| Material | Band-gap energy (eV) |
|---|---|
| thallium bismuth disulfide | 0.4 |
| NbS3 (P21/m) | 0.38 |
| CuGaS1.5Se0.5 | 2.29 |
| cobalt sulfoantimonide | 0.69 |